Table 9. Band gap of some solids
Material	E_g (eV)
Mo0.91W0.09Te2	0.98
KY(WO4)2	4.3